Experimental results

AgAlO2 (Pna21, give or take 0.1, at an unstated temperature, by diffuse reflectance, on a powder) was studied experimentally, and its optical gap equals 2.8 eV.
As measured, CdO (Fm-3m, film, 10 nm, optical absorption) is found to have an optical gap of 2.76 eV.
As measured, CuCo2O4 (Fd-3m, film, spinel, UV-visible spectroscopy) is found to have an optical gap of 1.32 eV.
WS2 (P-6m2, film, 1 layer, photoluminescence, 300 K) was studied experimentally, and its optical gap equals 1.98 eV.